Table 9. Bandgap of some solids
Material	$E_g$ (eV)
Ge(SeO3)2	5.27
LaSe	0